AlRu is metallic, so its bandgap is 0 eV. The conduction band of beryllium aluminium silicate (Be3Al2Si6O18) lies approximately 8.9 eV above its valence band. For AlNb2, the bandgap is zero. For tantalum trialuminide, the bandgap is zero. With a bandgap of 6.2 eV, aluminium nitride (AlN) is an insulator. FeGa2.466Al0.534 is characterized by a bandgap of approximately 0.35 eV.